InAs0.76P0.24 is a semiconductor with a band gap of 0.61 eV.

CsCuPSe₃ and AlP have band gaps of 2.44 and 2.45 eV, respectively.

PdPAs is known to have a band gap of 0.45 eV.